Table 7. Band gap of some solids
Material	$E_g$ (eV)
Y2SiO5	6.69
CePd2Si2	0
Bi12SiO20	3.25
LaIrSi3	0